PrSF (E_g = 2.6 eV) is a semiconductor. How wide is the forbidden gap in Cu₂PbSiS₄? It's approximately 1.69 eV. E_g(Cu₃LuS₃) = 1.5 eV. In₂FeS₄ (E_g = 1.38 eV) is a semiconductor.